Ag2MnSnS4 has a band gap of 2.0 eV. For CsZnAgS2, E_g = 2.12 eV. The band gap is 2.71 eV in Na2ZnSn2S6, against 2.0 eV in CsEuAsS3. TlS2 is a semiconductor whose band gap is approximately 1.4 eV. Take the band gap of FePS to be approximately 0.25 eV. How wide is the band gap in Li2ZnSiS4? It's 3.9 eV. With a band gap of 1.35 eV, HfS0.4Se1.6 is a semiconductor. TlGaS2 is a semiconductor. Its band gap is 2.45 eV. With a band gap of 2.24 eV, Mn0.5Cd0.5S is a semiconductor.